Sb2Os has a band gap of 0.2 eV. YOs4P12 has a band gap of 0 eV. It is a metal. How wide is the band gap in OsP4? It's 0.4 eV. CuAl0.75Ga0.25O2 is a wide-gap material with a band gap of about 3.17 eV.